Table 1. Band-gap energy of some solids
Material	$E_g$ (eV)
tungsten monophosphide (WP)	0
sodium tetratungstate (Na2W4O13)	3.1
lanthanum tungsten nitride	1.2
SnWO4 (α)	1.7